Values from experiment

| composition | net moment [μB per formula unit], experimental |
|---|---|
| UMn2Ge2 (I4/mmm, roughly, at a low temperature, by pulsed-field magnetisation, on a single crystal) | 6 |
| TiCo2Si (Fm-3m, at 5 K, by SQUID magnetometry, on a polycrystal) | 1.96 |
| GdFe3 (R-3m, at 2 K, by SQUID magnetometry, on a polycrystal) | 1.61 |
| FeB (Pnma, from magnetic isotherms, on a polycrystal) | 1.1 |
| GdTiO3 (Pnma, by magnetometry, on a single crystal) | 6 |
| Co2MnGa (Fm-3m, at 5 K, by SQUID magnetometry, on a single crystal) | 4.07 |
| DyAl2 (Fd-3m, give or take 0.1, extrapolated to infinite field, at 2 K, by magnetometry, on a polycrystal) | 9.95 |
| Tb(HO)3 (P63/m, along c, by magnetisation measurements, on a single crystal) | 9 |
| MnSbPd2 (Fm-3m) | 4.4 |
| RbNiF3 (P63/mmc, at 4.2 K, from the saturation magnetisation, on a single crystal) | 0.756 |
| AlPtU (P-62m, at a low temperature, from the magnetisation, on a single crystal) | 1.38 |
| Co2MnSi (Fm-3m, at 5 K, by SQUID magnetometry, on a polycrystal) | 4.97 |
| LaCo5 (P6/mmm, at 4.2 K, by magnetisation measurements) | 8.46 |
| Ca2FeMoO6 (P21/c, give or take 0.1, with Fe on 4% of the Mo sites, at 5 K, by SQUID magnetometry, on a polycrystal) | 3.6 |
| CrPt3 (Pm-3m, from the magnetisation, on an annealed alloy) | 2.52 |
| LaMn2Si2 (I4/mmm, give or take 0.08, the ferromagnetic component of a canted order, at 3 K, by neutron diffraction, on a powder) | 3.44 |
| Fe3S4 (Fd-3m, at 5 K, from the saturation magnetisation, on a powder of microcrystals) | 3.74 |
| GdScGe (I4/mmm, from the magnetisation at 70 kOe) | 7.1 |
| Tb2Sn2O7 (Fd-3m, the net moment of a non-collinear order, at 0.1 K, by neutron diffraction, on a powder) | 4.4 |
| CdVO3 (Pnma, roughly, at 2 K, by SQUID magnetometry, on a polycrystal) | 1 |
| CoPt (P4/mmm) | 2.4 |
| CeAgSb2 (P4/nmm, roughly, in a field along c, at 2 K, by SQUID magnetometry, on a single crystal) | 0.4 |
| EuB6 (Pm-3m) | 7 |
| Fe3RhN (Pm-3m, from the saturation magnetisation) | 8.3 |